Measurements on AgCN (R3m, 298.15 K) yield a heat capacity of 66.72 J/(mol K).
Measurements on Se (P3221, 298.15 K) yield a heat capacity of 25.09 J/(mol K).
Measurements on ZrC (Fm-3m, 298 K) yield a heat capacity of 37.9 J/(mol K).
Measurements on AlPO4 (P3121, 298.15 K) yield a heat capacity of 93.18 J/(mol K).
By experiment, one obtains for ZnSe (F-43m, 300 K) a heat capacity of 51.96 J/(mol K).
Measurements on Hf (P63/mmc, 298.15 K) yield a heat capacity of 25.7 J/(mol K).
By experiment, one obtains for Cr2O3 (R-3c, 298.15 K) a heat capacity of 118.7 J/(mol K).
By experiment, one obtains for FeSO4 (Cmcm, 298.15 K) a heat capacity of 100.6 J/(mol K).
Measurements on Ga2Se3 (F-43m, powder, cubic zinc blende with disordered cation vacancies, 298 K) yield a heat capacity of 120.6 J/(mol K).
By experiment, one obtains for Cu6Sn5 (C2/c, polycrystal, 295 K) a heat capacity of 278.9 J/(mol K).
By experiment, one obtains for BaZrO3 (Pm-3m, powder, 298.15 K) a heat capacity of 101.7 J/(mol K).
By experiment, one obtains for CsCl (Pm-3m, 298.15 K) a heat capacity of 52.5 J/(mol K).
By experiment, one obtains for LiH (Fm-3m, 298.15 K) a heat capacity of 27.9 J/(mol K).
Measurements on BN (P63/mmc, 300 K) yield a heat capacity of 19.98 J/(mol K).
Measurements on HfZrTaNbC4 (Fm-3m, 295 K) yield a heat capacity of 136.1 J/(mol K).
By experiment, one obtains for Tm2Ge2O7 (P41212, polycrystal, 298 K) a heat capacity of 235.1 J/(mol K).
Measurements on Na2WO4 (Fd-3m, 298 K) yield a heat capacity of 139.8 J/(mol K).
Measurements on C4H11NO2 (P21/c, 301.4 K) yield a heat capacity of 161.4 J/(mol K).
By experiment, one obtains for CuS (P63/mmc, 298.15 K) a heat capacity of 47.8 J/(mol K).
Measurements on ZnCO3 (R-3c, 298.15 K) yield a heat capacity of 79.7 J/(mol K).
By experiment, one obtains for MgH14SO11 (P212121, powder, 298.15 K) a heat capacity of 383 J/(mol K).
Measurements on CaFeSi2O6 (C2/c, 298.15 K) yield a heat capacity of 175.3 J/(mol K).
By experiment, one obtains for NaF (Fm-3m, 300 K) a heat capacity of 46.9 J/(mol K).
Measurements on LiCoO2 (R-3m, 298.15 K) yield a heat capacity of 71.56 J/(mol K).